The accepted value for the bandgap of copper manganese tin sulfide (Cu2MnSnS4) is approximately 1.59 eV. MnSb2Se4 is a narrow-gap material. Its bandgap is 0.31 eV. Mn3B4 is a metal, with no bandgap. Take the bandgap of LiLaMgWO6 to be about 3.7 eV.